Band gap
- Ba3SiO: 0.62 eV
- Sr2ScO3F: 5.38 eV
- KSrCO3F: 6.36 eV
- dicerium trioxide: 2.4 eV
- Ba2Ca(BO2)6: 6.97 eV
- Sr2Cu(ClO)2: 2.0 eV
- MgBi2O6: 1.8 eV
- Cu3LiSn2O6: 2.2 eV
- SmZnAsO: 1.9 eV
- Pb3Nb4O13: 2.95 eV